ScV0.6P0.4O4 exhibits a band gap of 3.2 eV.

Ir4Sc5Si10 has no band gap: it is a metal.

Lu0.5Sc0.5FeO3 (E_g = 1.75 eV) is a semiconductor.

The accepted value for the band gap of ScV0.5P0.5O4 is around 3.46 eV.

Another example is Sc2Se3, with a band gap of around 2.13 eV.

CoSc is a metal, with no band gap.

KSc(SeO3)2 possesses a band gap of approximately 5.4 eV.

E_g(Sr3Sc2Cu2S2O5) = 3.14 eV.

ScV0.1P0.9O4 has a 4.24 eV band gap.

Take the band gap of ScP to be 1.1 eV.